Laboratory data

Experiment gives GaCuCl4 (P-42c, 288 K) a unit cell of a = 5.412 Å, c = 10.201 Å, 24.90 Å³ per atom.
Experiment gives Ta3O8 (Pmma) a unit cell of a = 16.702 Å, b = 3.84 Å, c = 8.929 Å, 13.02 Å³ per atom.
Experiment gives YCrO3 (Pnma, orthorhombically distorted perovskite, Pbnm setting) a unit cell of a = 5.243 Å, b = 5.524 Å, c = 7.536 Å.
Experiment gives LiFePO4 (Pnma, powder, olivine, Pnma setting) a unit cell of a = 10.324 Å, b = 6.004 Å, c = 4.694 Å.
Experiments find that GaI2 (R3c) has a unit cell of a = 25.215 Å, c = 7.839 Å, 39.97 Å³ per atom.
Experiment gives HfAu0.84Al1.16 (P63/mmc, MgZn2-type Laves phase) a unit cell of a = 5.299 Å, c = 8.5 Å.
Experiments find that SrGeTeO6 (P312) has a unit cell of c = 5.404 Å.
Experiments find that CeNi4Ga (P6/mmm) has a unit cell of a = 4.945 Å.
Experiments find that CeMgTl (P-62m) has a unit cell of a = 7.741 Å, c = 4.737 Å, 27.32 Å³ per atom.
Experiments find that Rb2SbBr6 (I41/amd) has a unit cell of a = 10.706 Å, c = 21.695 Å, 34.54 Å³ per atom.
Experiment gives CuH16C6N12Cl6 (P21/m, 293 K) a unit cell of 10.83 Å³ per atom.
Experiments find that CuAl0.7Cr0.3O2 (R-3m, 295 K) has a unit cell of a = 2.897 Å, c = 16.98 Å.